Magnesium tungstate (MgWO4) exhibits a band gap of 4.06 eV.

Tungsten is a metal (Eg = 0 eV).

How wide is the band gap in tungsten diselenide? It's about 1.2 eV.

Al10V has no band gap: it is a metal.

The valence and conduction bands of scandium orthovanadate (ScVO4) are separated by around 3.49 eV.

Vanadium monoboride has no band gap: it is a metal.

Ti0.9375V0.0625O2 exhibits a band gap of 2.91 eV.

Praseodymium vanadate (PrVO4) has a wider band gap (3.06 eV) than TmV2BiO8 (2.61 eV).

YbV2BiO8's band gap is around 2.6 eV.